Ca3Fe2Cl2O5 is a semiconductor. Its band gap is 2.08 eV. CaCsFe4As4 is a metal, with no band gap. Calcium iridate (CaIrO3)'s band gap is 0.34 eV. Take the band gap of potassium calcium fluoride to be approximately 10.86 eV. Ca6SiGeO2 has a 0.84 eV band gap. How wide is the band gap in calcium hexaboride (CaB6)? It's around 1.0 eV.